LiLu(MoO4)2 is a wide-gap material with a forbidden gap of 3.58 eV.

For Ba2Mg(BO2)6, $E_g$ = 6.97 eV.

The accepted value for the forbidden gap of Li0.031Ni0.969O is around 3.84 eV.

The forbidden gap of Y2Mo4O15 (3.5 eV) is narrower than that of Na6Si3S8O (3.57 eV).

The forbidden gap in zinc rhodate (ZnRh2O4) amounts to 2.2 eV.